Laboratory data

Experiments find that Cd3P2 (P42/nmc, 300 K) has an electron mobility of 3000 cm²/(V s).
Experiments find that CdO (Fm-3m, film, Hall, 295 K) has an electron mobility of 216 cm²/(V s).
Experiment gives ZrS3 (P21/m, along b, 300 K) an electron mobility of 25.98 cm²/(V s).
Experiment gives Mg3Sb1.5Bi0.49Te0.01 (P-3m1, 2.8e+19 carriers per cm³, Hall, 295 K) an electron mobility of 124 cm²/(V s).
Experiments find that InP (F-43m, 295 K) has an electron mobility of 4600 cm²/(V s).
Experiment gives Sr3Ti1.9Nb0.1O7 (I4/mmm, 98% dense, 2.9e+20 carriers per cm³, Hall, 295 K) an electron mobility of 1.4 cm²/(V s).
Experiments find that Al0.98V1.02Fe2 (Fm-3m, 1.1e+21 carriers per cm³, Hall, 300 K) has an electron mobility of 11.5 cm²/(V s).
Experiments find that Bi2TeO2 (I4/mmm, nanostructure, in the basal plane, Hall, 300 K) has an electron mobility of 496 cm²/(V s).
Experiments find that GaSb (F-43m, 295 K) has an electron mobility of 5000 cm²/(V s).
Experiment gives Zn2SnO4 (Fd-3m, Hall, 295 K) an electron mobility of 26 cm²/(V s).
Experiment gives Nb0.85CoSb (F-43m, 4.9e+21 carriers per cm³, Hall, 295 K) an electron mobility of 4.2 cm²/(V s).
Experiment gives CdSnP2 (I-42d, 295 K) an electron mobility of 2000 cm²/(V s).
Experiment gives Ta3N5 (Cmcm, film, 4.7e+18 carriers per cm³, Hall, 295 K) an electron mobility of 2.9 cm²/(V s).
Experiments find that BaSi2 (Pnma, film, 250 nm, 5e+15 carriers per cm³, Hall, 300 K) has an electron mobility of 816 cm²/(V s).
Experiment gives In0.27Ga0.73Sb (F-43m, 9e+16 carriers per cm³, Hall, 295 K) an electron mobility of 11000 cm²/(V s).
Experiments find that P (Cmce, polycrystal, Hall, 295 K) has an electron mobility of 220 cm²/(V s).
Experiments find that Zn0.07Cd0.93S (P63mc, 2.2e+17 carriers per cm³, Hall, 300 K) has an electron mobility of 200 cm²/(V s).
Experiment gives GaSe (P-6m2, along c, 300 K) an electron mobility of 80 cm²/(V s).
Experiment gives Si (Fd-3m, drift, 295 K) an electron mobility of 1350 cm²/(V s).
Experiments find that CdSe (P63mc, drift, 300 K) has an electron mobility of 720 cm²/(V s).